K₂TiCu₂S₄
Band-gap energy: 2.04 eV

CuGa₃S₅
Band-gap energy: 2.4 eV